| composition | value [cm-1], measured |
|---|---|
| Mg2Si (Fm-3m, 295 K): Frequency of the Raman-active F2g phonon of Mg2Si with 0.67 at% Sb (taken to replace Si, not Mg) at room temperature, down from 258.7 cm-1 in the undoped crystal | 256.7 |